It takes 1.2 eV to lift an electron across the band gap of Ga2Se0.6Te2.4. The band gap of Cd0.877Zn0.123Te is around 1.58 eV. Cd0.95Be0.05Te possesses a band gap of 1.64 eV. The band gap of Pd1.25Te2 is 0 eV, as it is metallic.